Reported measurements

Researchers measured NaCl (Fm-3m, 300 K) and found that its thermal conductivity is 7.1 W/(m K).
When Bi4Se(ClO2)2 (I4/mmm, in the basal plane, 295 K) is measured, the thermal conductivity is 1 W/(m K).
When ScNiSb (F-43m, 295 K) is measured, the thermal conductivity is 8.1 W/(m K).
When ScF3 (Pm-3m, 300 K) is measured, the thermal conductivity is 9.6 W/(m K).
Researchers measured Y3Fe5O12 (Ia-3d, 300 K) and found that its thermal conductivity is 6.6 W/(m K).
When Er2Yb2Lu2Si6O21 (C2/m, 295 K) is measured, the thermal conductivity is 6.3 W/(m K).
Researchers measured Sb2Te3 (R-3m, subtracted, 300 K) and found that its thermal conductivity is 2.4 W/(m K).
Researchers measured Si (Fd-3m, 295 K) and found that its thermal conductivity is 146 W/(m K).
Researchers measured SiBiTe3 (R-3, polycrystal, subtracted, 310 K) and found that its thermal conductivity is 1.01 W/(m K).
When Tm2O3 (Ia-3, 300 K) is measured, the thermal conductivity is 9.64 W/(m K).
Researchers measured BaTiO3 (P4mm, in the basal plane, 295 K) and found that its thermal conductivity is 4.2 W/(m K).
Researchers measured ZnO (P63mc, in the basal plane, 295 K) and found that its thermal conductivity is 42 W/(m K).